PtTe is a metal (E_g = 0 eV).

What is the gap of UPt₂? It has none, as it is a metal.

The gap of SrPt₂ is 0 eV, as it is metallic.

For PtS, E_g = 0.64 eV.

SrPt₂As₂ is a metallic conductor, and has no gap.

BaSbPt is a metal, with no gap.

The gap of Pb₄Pt is 0 eV, as it is metallic.

Tl₂Pt₃ is metallic, so its gap is 0 eV.

It takes 0.95 eV to lift an electron across the gap of PtS₂.

What is the gap of Al₂Pt? It has none, as it is a metal.